The energy gap of BaZr0.84Fe0.16O3 is 3.0 eV.

Ba3In2Cu2S2O5 is a semiconductor with an energy gap of 1.77 eV.